Some typical values of the gap are 1.3 eV for BiRhO₃, 0 eV for B₄Rh₄Th, 0.7 eV for RhTeCl and 1.8 eV for NaRhO₂.